composition	ordered moment (measured) [μB]
Co4N (Pm-3m, film, for Co, 300 K)	1.5
Ni0.95Mn0.05 (Fm-3m, for Ni)	0.58
Nd(MnSi)2 (I4/mmm, for Nd, 1.6 K)	2.8
ErMn6Ge6 (P6/mmm, for Mn, 2 K)	2